Band gap
- thallium(III) oxide: 1.4 eV
- Sr₂ZnGe₂O₇: 4.31 eV
- lead bismuth oxybromide (PbBiO₂Br): 2.47 eV
- SrPd₃O₄: 0.22 eV
- manganese(II) metavanadate (MnV₂O₆): 1.31 eV
- barium metatantalate (BaTa₂O₆): 4.1 eV
- Bi₂CrO₆: 2.05 eV
- strontium bismuth niobate (SrBi₂Nb₂O₉): 3.43 eV
- Bi₂O₃ (α): 2.85 eV
- dodecacalcium hepta-aluminate (Ca₁₂Al₁₄O₃₃): 7.0 eV